| Compound | Band gap (eV) |
|---|---|
| uranium trisilicide (USi3) | 0 |
| Hg3Te2UCl6 | 2.6 |
| UIrSi3 | 0 |
| UPt2Ge2 | 0 |
| vanadium monoboride (VB) | 0 |
| V3Sb | 0 |